[measured] VO2 (P42/mnm, polycrystal): Ti content at the top (830 K) of the miscibility gap in rutile V1-xTixO2; the gap is shifted to the V-rich side of the symmetric 50 mol%: value = 34 mol% Ti